Table 3. Forbidden gap of some solids
Material	$E_g$ (eV)
AuSb₂	0
CrSb₂	0.16
CuSbS₂	1.5
RhAsSb	0.4
Ca₃AlSb₃	0.65
CoSb₂	0.17
AgSbS₂	1.72
ZnSb₂O₆	3.38
Ti0.95Sb0.05O2	3.1
La₂CuSbS₅	2.06